## Tb2Be2GeO7 (P-421m, powder, 295 K)
Experimental results
unit cell: c = 4.833 Å

## BaSbSe2F (P-1, 293 K)
Experimental results
unit cell: a = 6.194 Å, b = 6.332 Å, c = 13.804 Å

## Ga2Te5 (I4/m)
Experimental results
unit cell: a = 7.913 Å, c = 6.848 Å

## YBa2Cu4O8 (Cmmm, powder)
Experimental results
unit cell: a = 3.869 Å

## BaFe2P4O14 (P-1, 295 K)
Experimental results
unit cell: 13.36 Å³ per atom

## N2H13RuC5O3SCl3 (P-1, 293 K)
Experimental results
unit cell: 11.79 Å³ per atom

## Cu2GeS3 (Cc, powder)
Experimental results
unit cell: a = 6.439 Å, b = 11.316 Å, c = 6.416 Å

## Mg0.19Zn0.76Ga0.05O (P63mc, doped, wurtzite, 300 K)
Experimental results
unit cell: a = 3.267 Å, c = 5.233 Å

## LaNb2AgO7 (I41/acd)
Experimental results
unit cell: a = 7.776 Å, c = 42.587 Å, 14.63 Å³ per atom

## Ca2CrClO4 (Pbcm)
Experimental results
unit cell: a = 6.259 Å, b = 7.124 Å, c = 10.99 Å, 15.31 Å³ per atom

## HgH2C2I2N (P-1, 100 K)
Experimental results
unit cell: 21.60 Å³ per atom

## NaAg2 (Fd-3m, powder)
Experimental results
unit cell: a = 7.943 Å